The valence and conduction bands of Eu3In2P4 are separated by 0.5 eV.

Eu is a metallic conductor, and has no bandgap.

The bandgap in EuCdGeS4 amounts to 2.5 eV.

Consider EuIr4In2Ge4, which has a bandgap of 0.26 eV.

KEuSiS4 ($E_g$ = 1.72 eV) is a semiconductor.

The bandgap in EuAgSeF amounts to about 2.11 eV.